Take the energy gap of BaHf0.54Zr0.46S3 to be about 1.94 eV. RbCuZrS3 has an energy gap of 1.44 eV. Zirconium monosulfide is a metal (E_g = 0 eV). For ZrBe13, the energy gap is zero.